K2La2Ti3O10
Bandgap: 3.6 eV

Y2Ti2O5S2
Bandgap: 1.9 eV

Ti2SC
Bandgap: 0 eV

TiIrSb
Bandgap: 2.4 eV